Researchers measured Y2Ti2O5S2 (I4/mmm, powder, Ruddlesden-Popper type layered perovskite, tetragonal, UV-vis diffuse reflectance spectroscopy) and found that its band gap is 1.9 eV.
Researchers measured SiP (Cmc21) and found that its band gap is 1.71 eV.
When Cu2O (Pn-3m, surface, STM conductance spectroscopy) is measured, the band gap is 2.0 eV.
When SnS (Pnma, nanostructure, diffuse reflectance) is measured, the band gap is 1.12 eV.
Researchers measured Zn2Mo3O8 (P63mc, polar hexagonal A2Mo3O8 (kamiokite type), optical transmittance) and found that its band gap is 1.75 eV.
Researchers measured PbBiO2Cl (I4/mmm, absorption edge in diffuse reflectance at ambient pressure) and found that its band gap is 2.4 eV.
When Zn0.98Y0.02O (P63mc, film, optical absorption edge) is measured, the band gap is 3.14 eV.
When SnSe (Pnma, infrared absorption edge, 300 K) is measured, the band gap is 0.85 eV.
Researchers measured Ag5IO6 (R-3c, optical) and found that its band gap is 1.4 eV.
When Y0.998Dy0.002VO4 (I41/amd, diffuse reflectance) is measured, the band gap is 3.75 eV.
When Cu0.88Ag0.1InTe2 (I-42d, powder optical absorption, 295 K) is measured, the band gap is 0.96 eV.
When Rb1.56Ni0.78Ti7.22O16 (I4/m, diffuse reflectance) is measured, the band gap is 2.45 eV.
Researchers measured TlBiSSe (R-3m, trigonal layered, hexagonal setting, S/Se disordered, infrared magneto-transmission, 2 K) and found that its band gap is 0.03 eV.
When Sb2S3 (Pnma, film, crystalline (stibnite), spectroscopic ellipsometry, 300 K) is measured, the band gap is 1.8 eV.
Researchers measured Dy4Ti(SeO)4 (C2/m, polycrystal, transport gap: twice the Arrhenius activation energy of conductivity below 300 K) and found that its band gap is 0.31 eV.
Researchers measured TiO2 (I41/amd, nanostructure, anatase, UV-vis diffuse reflectance) and found that its band gap is 3.24 eV.